compound	Vickers hardness (measured) [GPa]
Mo (Im-3m, polycrystal, load 1.96 N)	1.9
Be3Al2(SiO3)6 (P6/mcc)	14
TiC (Fm-3m)	25
Hf3Ge (P42/n, polycrystal)	8
Ti3SiC2 (P63/mmc, polycrystal)	4
SnS (Pnma, load 0.147 N)	0.98
Al2O3 (R-3c, load 10 N)	18
La0.5Ho2.5NbO7 (C2221, 96.3% dense)	8.7
TiO2 (I41/amd)	6.6
Na2CO3 (C2/m, load 0.98 N)	1.3
Sb (R-3m, load 0.98 N)	0.66
Mg0.9952Cr0.0048MoO4 (C2/m, along b)	3.1